Table 6. Band gap of some solids
Material	E_g (eV)
lithium ditungstate (Li2W2O7)	4.03
samarium cuprate (Sm2CuO4)	1.2
dimanganese trioxide (Mn2O3)	0.45
disodium tin trioxide (Na2SnO3)	4.2
lead hafnate	3.4
neodymium indate (NdInO3)	4.13